Experimental results

## Sr3Fe2O5Cl2 (I4/mmm, at a low temperature, by neutron diffraction, on a powder, for Fe)
Measured results
ordered moment: 4.4 μB

## TbMnO3 (Pnma, for Mn, 15 K)
Measured results
ordered moment: 3.9 μB

## La2CuIrO6 (P-1, powder, triclinic double perovskite, for Cu, 1.6 K)
Measured results
ordered moment: 0.69 μB

## Mn6Ni16Si7 (Fm-3m, powder, Mg6Cu16Si7-type cubic G-phase, for Mn, 4 K)
Measured results
ordered moment: 4.74 μB

## Ba2CoCu2(SO)2 (I4/mmm, powder, for Co, 5 K)
Measured results
ordered moment: 4.5 μB

## Tb11Ni4In9 (Cmmm, powder, for Tb, 2 K)
Measured results
ordered moment: 8.9 μB

## FeHO2 (Pnma, powder, for Fe, 64.8 K)
Measured results
ordered moment: 3.64 μB

## Sr2CoTeO6 (P21/c, powder, for Co, 4 K)
Measured results
ordered moment: 2.25 μB

## Sr2Mn2O5 (Pbam, powder, for Mn, 20 K)
Measured results
ordered moment: 3.44 μB

## Mn2VAl (Fm-3m, by neutron diffraction, for V)
Measured results
ordered moment: 0.9 μB

## NpAs (Fm-3m, for Np)
Measured results
ordered moment: 2.5 μB

## SrMnSb2 (Pnma, orthorhombic Pnma, for Mn, 80 K)
Measured results
ordered moment: 4 μB

## TmMnO3 (Pnma, powder, orthorhombic perovskite, for Mn, 2 K)
Measured results
ordered moment: 3.75 μB

## ErMn6Sn6 (P6/mmm, hexagonal, ferrimagnetic, for Mn, 5 K)
Measured results
ordered moment: 2.335 μB

## Mn3V2O8 (Cmce, powder, for Mn, 3.04 K)
Measured results
ordered moment: 3.9 μB

## Cr4PtGa17 (R3m, rhombohedral half-Heusler-type with breathing pyrochlore Cr lattice, for Cr)
Measured results
ordered moment: 0.23 μB

## Pb2CoTeO6 (P21/c, at 5 K, by neutron diffraction, on a powder, for Co)
Measured results
ordered moment: 2.43 μB

## NaFeAs (Cmme, orthorhombic antiferromagnetic phase, for Fe)
Measured results
ordered moment: 0.17 μB

## CuFeS2 (I-42d, at 4.2 K, by neutron diffraction, on a powdered natural specimen, for Fe)
Measured results
ordered moment: 3.57 μB

## CsVBr3 (P63/mmc, for V)
Measured results
ordered moment: 1.87 μB

## CeCoSi (P4/nmm, at 1.7 K, by neutron diffraction, on a powder, for Ce)
Measured results
ordered moment: 0.37 μB

## Ni2MnIn (Fm-3m, powder, for Ni, 50 K)
Measured results
ordered moment: 0.2 μB

## Pr2Mn2Se2O3 (Immm, powder, for Mn, 12 K)
Measured results
ordered moment: 4.219 μB

## LaNi4Mn (P6/mmm, powder, for Ni, 30 K)
Measured results
ordered moment: 0.14 μB